For Ba2SnS3F2, the band gap is 3.21 eV.

Another example is BaTeO3 (P21/m), with a band gap of around 3.7 eV.